composition & method & unit cell \\
\hline
ErNi4Al (P6/mmm) & experiment & a = 4.91 Å, c = 4.03 Å \\
BaY2ZnO5 (Pnma, powder) & experiment & a = 12.34 Å, b = 5.71 Å, c = 7.07 Å \\
VSe (P63/mmc, powder) & experiment & a = 3.66 Å, c = 5.99 Å \\
ZrOs (Pm-3m) & experiment & a = 3.26 Å, 17.4 Å³ per atom \\
Pr2W2O9 (P21/c) & experiment & 13.0 Å³ per atom \\
Sm4Se3O4 (Amm2, 293 K) & experiment & a = 8.4 Å, b = 3.94 Å, c = 12.64 Å, 19.0 Å³ per atom \\
LaErO3 (Pnma) & experiment & a = 6.07 Å, b = 8.45 Å, c = 5.85 Å, 15.0 Å³ per atom \\
Ag3Te2Au (I4132) & experiment & a = 10.39 Å, 23.4 Å³ per atom \\
ZnMnO3 (R-3, powder) & experiment & a = 4.96 Å, c = 13.79 Å \\
Cd2Te2O7 (P-1) & experiment & 13.5 Å³ per atom \\
C16H15NOS (P1, 90 K) & experiment & 9.5 Å³ per atom \\
BaMnAsF (P4/nmm, powder, tetragonal ZrCuSiAs-type, 4 K) & experiment & a = 4.26 Å, c = 9.56 Å \\
H9C5SN5O (P21/c, 150 K) & experiment & 10.0 Å³ per atom \\
Sr2ZnGe2S6O (P-421m, 296 K) & experiment & c = 6.18 Å \\
Cr3Pt (Pm-3n) & experiment & a = 4.71 Å, 13.0 Å³ per atom \\
Sc (P63/mmc, hcp) & experiment & a = 3.31 Å \\
MgPdF6 (R-3) & experiment & c = 13.48 Å \\
HgSe (F-43m) & experiment & a = 6.07 Å, 28.0 Å³ per atom \\
SmSb2O4Cl (P4/ncc) & experiment & a = 7.87 Å \\
KInSe2O6 (Pnma, 200 K) & experiment & a = 13.16 Å, b = 5.55 Å, c = 8.34 Å, 15.2 Å³ per atom \\
K3PS4 (Pnma) & experiment & a = 9.1 Å, b = 10.51 Å, c = 9.01 Å, 26.9 Å³ per atom \\
HI3O8 (P21/c, 299 K) & experiment & 13.8 Å³ per atom \\
Cs3BaBiP4O14 (P212121, 273 K) & experiment & a = 9.47 Å, b = 9.9 Å, c = 17.63 Å, 18.0 Å³ per atom \\
Sr3ReO5Br2 (Cmcm, orthorhombic, Cmcm setting, 300 K) & experiment & a = 5.71 Å \\